How wide is the forbidden gap in Ba(CuSe)₂? It's approximately 1.63 eV.

BaSr₂Sc₂Cu₂S₂O₅ has a forbidden gap of about 3.21 eV.

CuTe₂Cl is a semiconductor whose forbidden gap is about 1.2 eV.

$E_g$(Cu₂CdSiS₄) = 2.45 eV.

CuInTe₂ exhibits a forbidden gap of approximately 0.95 eV.

How wide is the forbidden gap in CsBi₄Te₆? It's 0.1 eV.

CsNbWO₆ is known to have a forbidden gap of around 3.5 eV.

CsMgI₃ ($E_g$ = 4.8 eV) is a wide-gap material.

How wide is the forbidden gap in Cs₄GeP₄Se₁₂? It's around 2.0 eV.

CsH₃(SeO₃)₂ is a wide-gap material. Its forbidden gap is 4.77 eV.